The accepted value for the energy gap of La3TaO7 is 4.6 eV. The energy gap in KBe2BO3F2 amounts to around 8.43 eV. K3GeS3(OH)(H2O) is known to have an energy gap of around 3.7 eV. Going from Sr2Ni0.6Zn0.4TeO6 to Gd2O3, the energy gap rises from 3.8 eV to 5.3 eV. The energy gap in BaSn(PO4)2 amounts to around 3.65 eV.